Values from experiment

As measured, Pb3O4 (Pbam, 200 K) is found to have a unit cell of a = 8.803 Å, b = 8.818 Å, c = 6.562 Å, 18.19 Å³ per atom.